Experimental results

Rh (Fm-3m): Mean static displacement of nearest-neighbour Pt-Pt pairs from their average-lattice separation in fcc Rh0.47Pt0.53, as the x component of the 110 pair vector in units of the lattice parameter; positive means that the pair is farther apart than the average | lab-measured | value 0.0006 lattice parameters